Cd0.977Al0.023O (Fm-3m, film) by measurement -> unit cell a = 4.69 Å